Bandgap
- Al0.44In0.56P: 2.33 eV
- Al1.04In0.96P2: 2.3 eV
- CuInS0.8Se1.2: 1.09 eV
- EuPdIn: 0 eV